Q: What vacancy formation energy has been measured for Ni (Fm-3m, by positron annihilation)?
A: 1.8 eV.

Q: What vacancy formation energy has been measured for Pt (Fm-3m, by positron annihilation)?
A: 1.35 eV.

Task: give the experimental result for Sn (I41/amd, by Doppler broadening of positron annihilation).
Answer: vacancy formation energy 0.54 eV

Q: What vacancy formation energy has been measured for Nb (Im-3m, by positron annihilation)?
A: 2.65 eV.

Q: What vacancy formation energy has been measured for Ta (Im-3m, by positron annihilation)?
A: 2.9 eV.